For lead thiohypodiphosphate (Pb₂P₂S₆), the band gap is 2.57 eV.

Ytterbium monosulfide (YbS) has a band gap of 1.0 eV.

The band gap of LaS0.813Se0.187F is about 2.53 eV.

The band gap in BaCu₂S₂ amounts to about 2.3 eV.